Band gap
- Ca₃Rh₄Sn₁₃: 0 eV
- CaBi₃: 0 eV
- Li₃CaMnN₃: 1.19 eV
- CaPtIn₂: 0 eV
- CaMnO₃: 1.55 eV
- Ca6As1.01Sb0.99N2: 1.5 eV
- CaMgZnN₂: 2.45 eV
- Ca₂CdTeO₆: 3.9 eV
- CaPd₂P₂: 0 eV
- CaFeSeO (Pnma): 1.83 eV